Cs2Mg2W3O12 (P213, 296 K) | experimental | unit cell a = 10.878 Å, 16.94 Å³ per atom
Cu3Sb0.94Al0.06Se4 (I-42m, 97.5% dense) | experimental | unit cell a = 5.653 Å, c = 11.25 Å
Sr3Sn5 (Cmcm) | experimental | unit cell a = 10.644 Å, b = 8.588 Å, c = 10.895 Å
Mn2B0.988 (Fddd) | experimental | unit cell c = 14.54 Å
AlB4H20N (Fddd, 240 K) | experimental | unit cell a = 9.882 Å, b = 12.65 Å, c = 14.872 Å, 8.94 Å³ per atom
GeTe (Fm-3m) | experimental | unit cell a = 6.02 Å, 27.27 Å³ per atom
Nb1.18V0.82S5 (P21/m, 293 K) | experimental | unit cell a = 9.881 Å, b = 3.329 Å, c = 8.775 Å
EuCuAs (P63/mmc, powder) | experimental | unit cell a = 4.253 Å, c = 8.261 Å
Ba2CoSe2Cl2O6 (Pnnm, 293 K) | experimental | unit cell a = 6.763 Å, b = 12.645 Å, c = 5.387 Å, 17.72 Å³ per atom
AlF3 (R-3c) | experimental | unit cell a = 4.925 Å, c = 12.448 Å, 10.90 Å³ per atom
SnO2 (P42/mnm) | experimental | unit cell a = 4.738 Å, c = 3.187 Å, 11.92 Å³ per atom
C8H17BrN2O8Re2 (P-1, 296 K) | experimental | unit cell 10.34 Å³ per atom